Copper tungstate is a semiconductor. Its band gap is 2.3 eV.

CsAl0.33W1.67O6 is a wide-gap material with a band gap of about 3.5 eV.